Measured properties

Mn3Cu0.5Ni0.5N0.93 (Pm-3m, 10 K) | experimental | unit cell a = 3.903 Å
BaDy2PdO5 (P4/mbm) | experimental | unit cell a = 6.543 Å, c = 5.857 Å, 13.93 Å³ per atom
CoHgC4Se4N4 (I-4, 213 K) | experimental | unit cell a = 11.281 Å, c = 4.621 Å, 21.00 Å³ per atom
TaAlCo2 (Fm-3m, powder) | experimental | unit cell a = 5.931 Å
AgCrSe2 (R3m, powder, layered R3m, ordered Ag, hexagonal setting, 300 K) | experimental | unit cell a = 3.684 Å, c = 21.238 Å
CeCuSn (P63/mmc, powder, 295 K) | experimental | unit cell a = 4.582 Å, c = 7.937 Å
NbPO5 (Pnma) | experimental | unit cell a = 11.304 Å, b = 5.316 Å, c = 6.64 Å, 14.25 Å³ per atom
Al2SiO4F2 (Pnma, 293 K) | experimental | unit cell a = 8.802 Å, b = 8.402 Å, c = 4.651 Å, 9.55 Å³ per atom